CuGa0.25In0.75Se2
Band gap: 1.13 eV

scandium(III) selenide
Band gap: 2.13 eV

MgGa2Se4 (I-4)
Band gap: 2.96 eV

Nb2PdSe5
Band gap: 0 eV

CuGaSSe
Band gap: 2.08 eV

ZnSe0.91Te0.09
Band gap: 2.42 eV

zirconium diselenide
Band gap: 1.2 eV

Rb2MnP2Se6
Band gap: 2.41 eV

zinc aluminum selenide (ZnAl2Se4)
Band gap: 3.5 eV

Cu1.95Zn1.1Sn0.96Se4
Band gap: 1.01 eV